Table 7. Bandgap of some solids
Material	E_g (eV)
Gd3WO6Cl3	3.65
Ag2SO4	3.86
Bi4Cl3IO4	2.24
FeOCl	1.9
Y2Ti2O5S2	1.9
LaVO3	1.1